What is the energy gap of SrCu2O2? It is 3.3 eV.

Y2InSbO7 possesses an energy gap of 2.62 eV.

With an energy gap of 2.05 eV, Bi2CrO6 is a semiconductor.

Sr3V2O8 is characterized by an energy gap of approximately 3.75 eV.